## GaAs (F-43m, 300 K)
Measured results
thermal conductivity: 45 W/(m K)

## Te (P3221, polycrystal, 98% dense, subtracted, 295 K)
Measured results
thermal conductivity: 1.6 W/(m K)

## TiS2 (P-3m1, polycrystal, subtracted, 300 K)
Measured results
thermal conductivity: 2.3 W/(m K)